How wide is the band gap in CsHfCuSe₃? It's around 1.2 eV.

BaHfN₂ is a semiconductor with a band gap of about 2.17 eV.